## TaC0.98 (Fm-3m, 300 K)
Lab-measured results
bulk modulus: 332 GPa

## CaTe (Fm-3m, powder)
Lab-measured results
bulk modulus: 42 GPa

## PbS (Fm-3m, powder, alpha, rock salt (B1))
Lab-measured results
bulk modulus: 51 GPa

## DyH3 (P-3c1)
Lab-measured results
bulk modulus: 82 GPa

## MnF2 (P42/mnm)
Lab-measured results
bulk modulus: 88.3 GPa

## TlBiSe2 (R-3m, powder)
Lab-measured results
bulk modulus: 35.1 GPa

## Mg2Sn (Fm-3m)
Lab-measured results
bulk modulus: 41.3 GPa

## Yb2Ni12As7 (P-6, powder)
Lab-measured results
bulk modulus: 111.3 GPa

## LiSc0.995Cr0.005SiO4 (Pnma, olivine, 300 K)
Lab-measured results
bulk modulus: 118 GPa

## GdFeO3 (Pnma, orthorhombic perovskite)
Lab-measured results
bulk modulus: 182.9 GPa

## Al0.5Ga0.5PO4 (C2221)
Lab-measured results
bulk modulus: 19 GPa

## LaN (Fm-3m, powder)
Lab-measured results
bulk modulus: 135.5 GPa

## NaIn(SiO3)2 (C2/c)
Lab-measured results
bulk modulus: 109 GPa

## CsBr (Pm-3m, 295 K)
Lab-measured results
bulk modulus: 15.8 GPa

## MnHO2 (P21/c, powder)
Lab-measured results
bulk modulus: 82.2 GPa

## MgCO3 (R-3c, magnesite)
Lab-measured results
bulk modulus: 117 GPa